Experiment gives Al2Tm3 (P42/mnm, by magnetisation measurements) a Néel temperature of 3 K.

Experiment gives CoGeO3 (C2/c, roughly, by magnetic susceptibility, on a single crystal) a Néel temperature of 34 K.

Experiments find that ErVO4 (I41/amd) has a Néel temperature of 0.4 K.

Experiments find that DyGa3 (R-3m, roughly) has a Néel temperature of 7.2 K.

Experiments find that Mn(BiTe2)2 (R-3m, from the magnetic susceptibility, on a single crystal) has a Néel temperature of 24 K.

Experiment gives CeOs4Sb12 (Im-3, roughly) a Néel temperature of 1 K.

Experiment gives UIrSi3 (I4mm, from the specific heat, on a single crystal) a Néel temperature of 42 K.

Experiment gives CeMnAsO (P4/nmm, of the Mn moments, by neutron diffraction, on a powder, for Mn) a Néel temperature of 347 K.

Experiment gives Ba2NiTeO6 (R-3m, roughly, by magnetometry, on a polycrystal) a Néel temperature of 8.6 K.

Experiments find that DyFe4Al8 (I4/mmm, roughly, of the Fe moments, by Mössbauer spectroscopy, for Fe) has a Néel temperature of 180 K.

Experiment gives EuZn2Ge2 (I4/mmm, give or take 0.5, by magnetic susceptibility) a Néel temperature of 10 K.

Experiment gives Ba2CoGe2O7 (P-421m, roughly, by neutron diffraction, on a single crystal) a Néel temperature of 6.7 K.